For Bi2Mo2O9, $E_g$ = 3.1 eV.

The valence and conduction bands of BiRhO3 are separated by around 1.3 eV.

BaZn(TeO3)Cl2 possesses a bandgap of 4.48 eV.

For Sr0.95Ti0.995Cu0.005O3, the bandgap is 3.3 eV.

Another example is YVSe2O8, with a bandgap of 2.7 eV.

For YbAlO3, $E_g$ = 5.0 eV.